Values from experiment

As measured, Pb2Ti4O9F2 (C2/m, powder, UV-visible diffuse reflectance) is found to have a band gap of 3.0 eV.
B (Pnnm, near-infrared and optical absorption edge) was studied experimentally, and its band gap equals 2.1 eV.
Tl2S (R3, anti-CdI2-type superstructure, optical absorption) was studied experimentally, and its band gap equals 1.12 eV.
As measured, SrSnO3 (Pnma, nanostructure, diffuse reflectance) is found to have a band gap of 4.17 eV.
As measured, YCrB4 (Pbam) is found to have a band gap of 0.17 eV.
As measured, Zn0.95Mn0.05O (P63mc, doped, wurtzite, UV-vis diffuse reflectance) is found to have a band gap of 3.42 eV.
As measured, MgMoO4 (C2/m, optical absorption edge) is found to have a band gap of 4.97 eV.
Al0.847B0.153N (P63mc, UV-visible absorption) was studied experimentally, and its band gap equals 5.9 eV.
Kr (Fm-3m, exciton series limit in absorption and reflection) was studied experimentally, and its band gap equals 11.6 eV.
As measured, Cu3AsS4 (Pmn21, powder, diffuse reflectance absorption edge) is found to have a band gap of 1.28 eV.
Al1.02In1.96Ga1.02P4 (F-43m, photoluminescence, 11 K) was studied experimentally, and its band gap equals 2.28 eV.
As measured, KInSn2S6 (R-3m, powder, layered SnS2-derived, trigonal, UV-Vis diffuse reflectance, 300 K) is found to have a band gap of 2.17 eV.
Mn2TeSe (P63mc, UV-visible optical transmission) was studied experimentally, and its band gap equals 2.7 eV.
HgSb4S8 (C2/c, powder, diffuse reflectance absorption edge) was studied experimentally, and its band gap equals 1.68 eV.
As measured, In0.07Ga0.93Sb (F-43m, diffuse reflectance) is found to have a band gap of 0.62 eV.
As measured, CrVO4 (Cmcm, powder, orthorhombic CrVO4-type (phase III), optical absorption, 300 K) is found to have a band gap of 2.62 eV.
As measured, Hf0.97Cu0.03S2 (P-3m1, photoconductivity spectrum) is found to have a band gap of 2.15 eV.
As measured, CdS (P63mc, nanostructure, UV-vis reflectance) is found to have a band gap of 2.37 eV.
SrAl2O4 (P21) was studied experimentally, and its band gap equals 6.5 eV.
PbBr2 (Pnma, two-photon excitation spectroscopy, 8 K) was studied experimentally, and its band gap equals 4.1 eV.
GeS0.38Se0.62 (Pnma, diffuse reflectance) was studied experimentally, and its band gap equals 1.35 eV.
GdBi2ClO4 (P4/mmm, powder, diffuse reflectance) was studied experimentally, and its band gap equals 2.34 eV.
Al0.144Ga0.856N (P63mc, wurtzite (hexagonal), spectroscopic transmittance/reflectance) was studied experimentally, and its band gap equals 3.65 eV.
As measured, SnSe0.67S0.3I0.03 (Pnma, orthorhombic layered solid solution, diffuse reflectance, 300 K) is found to have a band gap of 0.97 eV.